formula, source, unit cell
"C10H10ClIN2O4 (P21/c, 170 K)", measured, b = 16.063 Å
"Mn1.8Co1.2TeO6 (R-3, 295 K)", measured, "a = 8.76 Å, c = 10.591 Å"
CoCu2O3 (Pmmn), measured, "a = 3.98 Å, b = 9.409 Å, c = 3.198 Å, 9.98 Å³ per atom"
"K2InSi4HO11 (P21/m, 293 K)", measured, 13.51 Å³ per atom